The valence and conduction bands of barium thioaluminate are separated by 4.1 eV.

Another example is BaSF, with a bandgap of 2.7 eV.

BaHf0.365Zr0.635S3 has a 1.89 eV bandgap.

How wide is the bandgap in barium tantalum oxynitride? It's 1.8 eV.